Experiments find that Y2O3 (Ia-3, with the zero-point motion left in, extrapolated to 0 K, from enthalpies of formation and atomisation) has a cohesive energy of 7.2 eV per atom. Experiment gives Na (Im-3m, with the zero-point energy taken out) a cohesive energy of 1.1 eV per atom. Experiment gives K (Im-3m, with the zero-point energy taken out) a cohesive energy of 0.94 eV per atom.